Q: What saturation moment per atom has been measured for CoFeMnAl (F-43m, 5 K)?
A: 0.78 μB.

Q: What saturation moment per atom has been measured for MgFe4NiO8 (Fd-3m, 5 K)?
A: 0.21 μB.

Q: What saturation moment per atom has been measured for UCu2Si2 (I4/mmm, 2 K)?
A: 0.35 μB.

Task: give the experimental result for SmMn2Ge1.8Si0.2 (I4/mmm, 1.5 K).
Answer: saturation moment per atom 0.62 μB

Q: What saturation moment per atom has been measured for YNi0.5Co3.5Si (P6/mmm, 5 K)?
A: 0.33 μB.

Task: give the experimental result for Ni (Fm-3m, 0 K).
Answer: saturation moment per atom 0.62 μB

Q: What saturation moment per atom has been measured for CeRuSi2 (P21/m, monoclinic NdRuSi2-type)?
A: 0.052 μB.

Q: What saturation moment per atom has been measured for MnB (Pnma, polycrystal, 96.2% dense, 5 K)?
A: 0.92 μB.

Task: give the experimental result for UPTe (I4/mmm, 5 K).
Answer: saturation moment per atom 0.46 μB

Task: give the experimental result for YMn6Sn5.45Ga0.55 (P6/mmm, doped, hexagonal P6/mmm kagome (166 type), along c, 1.8 K).
Answer: saturation moment per atom 0.82 μB

Q: What saturation moment per atom has been measured for CoFeMnSn (F-43m, 5 K)?
A: 1 μB.

Q: What saturation moment per atom has been measured for EuAuAs (P63/mmc, in the basal plane, 1.7 K)?
A: 2.4 μB.